For W₃Re, the band gap is zero.

Rhenium monosilicide is a metal (Eg = 0 eV).

For Ta₂Re₃, the band gap is zero.

Mo₃Re is metallic, so its band gap is 0 eV.

MoRe is metallic, so its band gap is 0 eV.

Eg(RbSn₂Br₅) = 3.08 eV.